RbCdCO₃F is characterized by a band gap of 5.35 eV.

Rb₂Te and RbBr have band gaps of 3.3 and 7.4 eV, respectively.

The band gap of RbFe₂As₂ is 0 eV, as it is metallic.

RbEuAsS₃ has a band gap of 2.0 eV.

Rb₇NbAs₄ is known to have a band gap of 1.8 eV.